Lithium metavanadate is characterized by a forbidden gap of 3.1 eV. Al2O3 (sapphire) is known to have a forbidden gap of 9.0 eV. Sm2Ti2S2O5 is characterized by a forbidden gap of about 2.0 eV. Gallium phosphate possesses a forbidden gap of 7.1 eV. Consider lanthanum titanium trioxide (LaTiO3), which has a forbidden gap of about 0.2 eV. The conduction band of Mn4Ta2O9 lies approximately 3.5 eV above its valence band.